composition	refractive index (measured)
N2H4O3 (Pmmn, powder, at 589 nm, least principal value)	1.411
RbCoCl3 (P63/mmc, at 589 nm, along c)	1.74